For Pd₃Te, the forbidden gap is zero. The forbidden gap of Y₃Pd is 0 eV, as it is metallic. E_g(K₂PdC₂) = 2.55 eV. The forbidden gap of PdSn is 0 eV, as it is metallic. ScPdSi is a metal (E_g = 0 eV). PdSSe exhibits a forbidden gap of 0.65 eV. Pd₂SnU₂ is metallic, so its forbidden gap is 0 eV. For BiPd₂, the forbidden gap is zero. The forbidden gap of Pd0.5Co0.5 is 0 eV, as it is metallic. UPd₂Si₂ has a forbidden gap of 0 eV. It is a metal.